Band gap
- sodium β-alumina: 6.0 eV
- Na2ZnGe2Se6: 2.36 eV
- Pb3Na: 0 eV
- Cs2NaScI6: 3.1 eV